Laboratory data

| composition | unit cell, lab-measured |
|---|---|
| LaOs4As12 (Im-3) | a = 8.544 Å |
| CS2N2Cl (P21/c, 180 K) | 18.68 Å³ per atom |
| Ni3N (P6322, film) | a = 4.66 Å, c = 4.3 Å |
| NaLaGa4Se8 (Fddd, 296 K) | a = 12.722 Å, b = 21.163 Å, c = 21.198 Å, 25.48 Å³ per atom |
| PbO2 (P42/mnm) | a = 4.958 Å, c = 3.388 Å, 13.88 Å³ per atom |
| Nb3Te4 (P63/m, powder) | a = 10.671 Å, c = 3.647 Å |
| Zn4B6SeO12 (I-43m, 220 K) | a = 7.682 Å, 9.86 Å³ per atom |
| C4H4BF2 (P21/c, 150 K) | 10.03 Å³ per atom |